It takes around 3.5 eV to lift an electron across the band gap of CsZn0.25W1.75O6.

For RbAu(IO3)4, the band gap is about 2.5 eV.

The band gap of TlMo6O17 is 0 eV, as it is metallic.

The band gap in magnesium molybdate amounts to 4.97 eV.

Consider LaFe0.5Mo0.5O3, which has a band gap of 2.03 eV.

Take the band gap of SiHO0.14 to be 2.47 eV.